Consider B₆Si, which has a bandgap of about 0.5 eV.

BiB₂O₄(OH) exhibits a bandgap of 4.28 eV.

CsBe₂BO₃F₂ is an insulator whose bandgap is approximately 8.23 eV.

Magnesium diboride (MgB₂) is metallic, so its bandgap is 0 eV.

Nb₃B₂ has no bandgap: it is a metal.

B₄Rh₄Th is metallic, so its bandgap is 0 eV.

Take the bandgap of RbBe₂BO₃F₂ to be 8.18 eV.

The accepted value for the bandgap of NaB₃P₂S₁₀ is 3.42 eV.

Eg(B₁₂As₂) = 3.47 eV.

With a bandgap of about 6.53 eV, NH₄Zn₂BO₃Cl₂ is an insulator.